TbB₁₂ is a metal (E_g = 0 eV).

For Tb₂O₃, E_g = 3.8 eV.

Ba₂TbBiO₆ (E_g = 0.92 eV) is a semiconductor.

SbTa₃ is metallic, so its bandgap is 0 eV.

For TaGe₂, the bandgap is zero.

The bandgap of SnTaS₂ is 0 eV, as it is metallic.

GaTaO₄ is a wide-gap material. Its bandgap is 4.61 eV.

TaSi₂ is metallic, so its bandgap is 0 eV.

What is the bandgap of Sr₂Ta₂O₇? It is 4.6 eV.

How wide is the bandgap in Ta₂NiS₅? It's 0.27 eV.